The valence and conduction bands of TlPb2Br0.5I4.5 are separated by 2.39 eV. The accepted value for the bandgap of CsSnI2Br is about 1.4 eV. CsBr has a bandgap of around 7.3 eV. It takes 4.39 eV to lift an electron across the bandgap of CuAlBrCl3.